The valence and conduction bands of Berthollet's salt (KClO₃) are separated by 8.0 eV.

Take the bandgap of CuHgSCl to be 1.52 eV.

Cesium europium chloride and Cs₄Cd(BiCl₆)₂ have bandgaps of 2.91 and 3.2 eV, respectively.